Consider UO3, which has a bandgap of around 2.3 eV.

How wide is the bandgap in Gd2TiZnO6? It's approximately 3.8 eV.

The bandgap of Ba2MnO2Ag1.86Se2 is about 1.18 eV.

CuRhO2 has a 1.9 eV bandgap.

LaNiPO is a metal (E_g = 0 eV).

Ba3(VO4)2 is characterized by a bandgap of about 3.8 eV.